composition	value (experimental) [muB]
La(MnGe)2 (I4/mmm, 2 K): Approximate antiferromagnetic component (along c) of the canted ordered Mn moment at 2 K in LaMn1.5Fe0.5Ge2, with 25% of the Mn replaced by Fe	2.7
Al(FeB)2 (Cmmm, powder, 3 K): Antiferromagnetic component, k = (0,0,1/2), of the ordered moment per Fe/Mn site at 3 K, with Mn on 22.8% of the Fe sites; none is seen at 0 or 9.6% Mn	0.54
Mn3Sn (P63/mmc, 5 K): Largest ordered moment per Mn atom in the incommensurate amplitude-modulated conical antiferromagnetic state at 5 K, where the moments range from 2.32 to 3.45 muB	3.45
Al(FeB)2 (Cmmm, 5 K): Saturation moment at 5 K per transition-metal atom (Fe/Mn average) with Mn on 21% of the Fe sites; 1.22 muB without Mn	0.93